E_g(nickel chromite) = 1.8 eV.

Take the bandgap of CoTeO₄ to be around 2.42 eV.

Ytterbium manganite exhibits a bandgap of around 1.35 eV.

Sm₄Se₃O₄ is a semiconductor with a bandgap of 1.9 eV.